La(OH)SO₄ possesses a band gap of 5.18 eV. For LaCl₃, Eg = 7.0 eV. Eg(LaHfO₂N) = 3.35 eV. The band gap of La0.75Y0.25 is 0 eV, as it is metallic.